The gap of Ar is around 14.2 eV. Am is a metallic conductor, and has no gap. What is the gap of Pd2HfAl? It has none, as it is a metal. Li3AlN2's gap is approximately 4.4 eV. Zr2Al has a gap of 0 eV. It is a metal. What is the gap of Fe3Al? It has none, as it is a metal. The gap of LaAl3Pd2 is 0 eV, as it is metallic. For Co2CrAl, the gap is zero. The accepted value for the gap of GdAl3(BO3)4 is 7.08 eV. What is the gap of MnAlGe? It has none, as it is a metal.